Take the gap of CrSbS3 to be 0.9 eV.

Cu2Sb has no gap: it is a metal.

ZnSnSb2 is a narrow-gap material. Its gap is 0.4 eV.

The conduction band of Pb5Sb4S11 lies about 1.32 eV above its valence band.

The gap of RhAsSb is 0.4 eV.

$E_g$(AlSb) = 1.6 eV.